How wide is the band gap in CsEuAsS3? It's approximately 2.0 eV.

For RbEuAsS3, E_g = 2.0 eV.

The accepted value for the band gap of EuH2 is 1.85 eV.

The conduction band of Eu3Ag2Ge2Se8 lies around 2.0 eV above its valence band.

The band gap of EuCdGeSe4 is 2.25 eV.

EuGa2Te4 has a 1.1 eV band gap.

What is the band gap of Na8Eu2(Ge2S6)2? It is around 2.15 eV.

EuNbO4 possesses a band gap of approximately 4.73 eV.

How wide is the band gap in Eu2CuO4? It's 1.7 eV.

The band gap of EuTe is 2.0 eV.